The gap is 1.26 eV for Eu₄O₄Se₃, 1.09 eV for EuZrS₃, 2.5 eV for EuCdGeS₄, 2.28 eV for LaFS0.25Se0.75, 10.59 eV for barium difluoride (BaF₂), 2.2 eV for CF0.5, 4.08 eV for SnI₂(O₃F)₂, 2.11 eV for EuAgSeF, 0.9 eV for BaFMgBi and 2.8 eV for zinc nitride fluoride.